Measured properties

## Ba2ZnWO6 (Fm-3m)
Measured results
unit cell: a = 8.122 Å

## RbFeCl4 (Pnma, 293 K)
Measured results
unit cell: a = 11.224 Å, b = 7.138 Å, c = 9.31 Å, 31.08 Å³ per atom

## NbVTaSn (Pm-3n)
Measured results
unit cell: a = 5.175 Å

## Cu3NbS3.9Se0.1 (P-43m)
Measured results
unit cell: a = 5.509 Å

## UMo2O8 (Pbca)
Measured results
unit cell: a = 9.586 Å, b = 14.274 Å, c = 10.191 Å, 15.85 Å³ per atom

## Li2ReO3 (R-3c, powder)
Measured results
unit cell: a = 4.971 Å, c = 14.788 Å

## Pt(SCl4)2 (P21/c)
Measured results
unit cell: a = 6.271 Å, b = 7.177 Å, c = 12.368 Å

## Mn (I-43m, 298 K)
Measured results
unit cell: a = 8.912 Å, 12.21 Å³ per atom